Table 4. Energy gap of some solids
Material	Eg (eV)
Ga0.85In0.15Se	1.89
PbS0.5Se0.5	0.33
Cd2P2Se6	2.28
Cu2GeS2.4Se0.6	1.57
FePSe3	1.3
Pd3Bi2Se2	0